BaCaC2O6 (P21/m) by measurement -> unit cell 13.32 Å³ per atom